## Pt (Fm-3m, nanostructure): (111) plane spacing of fcc Pt nanoparticles with 40 at.% Co (Pt:Co = 1.51), contracted from 227 pm in pure Pt nanoparticles of the same study
Measured results
value: 220 pm